The accepted value for the forbidden gap of gallium(III) fluoride is 9.8 eV.

With a forbidden gap of approximately 3.82 eV, Ga1.2In0.8O3 is a wide-gap material.

What is the forbidden gap of GaZr₂? It has none, as it is a metal.

The forbidden gap is 3.27 eV in Li0.5Zn0.5Ge1.5Ga0.5N3, against 0.94 eV in Al0.2Ga0.8Sb.

The valence and conduction bands of Ga₄SnSe₇ are separated by around 2.55 eV.

TiGa₃ has no forbidden gap: it is a metal.

The forbidden gap of Rh₂Ga₉ is 0 eV, as it is metallic.

Another example is GaP0.2As0.8, with a forbidden gap of about 1.65 eV.

Ga0.4In1.6Se3 is a semiconductor whose forbidden gap is 2.04 eV.